Zinc orthosilicate (Zn2SiO4) (E_g = 5.4 eV) is an insulator.

For gadolinium sesquioxide, the bandgap is about 5.3 eV.

SrGe2O3S2 is a wide-gap material. Its bandgap is about 3.73 eV.

CsHf0.5W1.5O6 (E_g = 3.5 eV) is a wide-gap material.